YbGa8Cu4 (I4/mmm, 296 K) by measurement -> unit cell a = 8.653 Å, c = 15.465 Å, 14.84 Å³ per atom
LiFe0.75Mn0.25PO4 (Pnma) by measurement -> unit cell a = 10.363 Å, b = 6.02 Å, c = 4.705 Å
Sr2PdO3 (Immm) by measurement -> unit cell a = 3.539 Å, b = 3.985 Å, c = 12.847 Å, 15.10 Å³ per atom
CsCdBr3 (P63/mmc) by measurement -> unit cell a = 7.681 Å, c = 6.726 Å